{"formula": "Ag (P63/mmc): Heat released (positive = exothermic, per gram of alloy) when the metastable hcp phase decomposes on heating, at about 521 K, in melt-quenched Ag with 20 at.% Ge overall; the alloy also held some fcc solid solution and free Ge", "source": "measured", "value [J/g]": 46.6}
{"formula": "CH4N2S (P21/c, powder, 349 K): Latent heat of the pressure-induced monoclinic (P21/c) to orthorhombic (Pbcm) transition of ammonium thiocyanate at 349 K, on raising the hydrostatic pressure from 8.2 to 90 MPa (positive means heat is absorbed)", "source": "measured", "value [J/g]": 43}
{"formula": "Pu (P21/m): Heat absorbed when tetragonal delta-prime Pu turns to bcc epsilon-Pu on heating at 486 degC; only the last of the five steps from monoclinic (P21/m) alpha-Pu to bcc (positive is endothermic)", "source": "measured", "value [J/g]": 7.16}
{"formula": "Ti (P6/mmm, polycrystal): Heat absorbed (positive = endothermic) in the calorimetric peak near 455 C assigned to the decomposition of omega-phase Ti with 9.0 at% (16.1 wt%) Nb into alpha + beta phases, on heating at 10 K/min; uncertainty 0.5 J/g", "source": "measured", "value [J/g]": 1.7}